It takes 4.9 eV to lift an electron across the bandgap of Cs₂NaInCl₆.

For Cs2SnCl2.97Br3.03, Eg = 3.59 eV.

RhSeCl possesses a bandgap of around 1.4 eV.

Sb₄Cl₂O₅ (Eg = 3.4 eV) is a wide-gap material.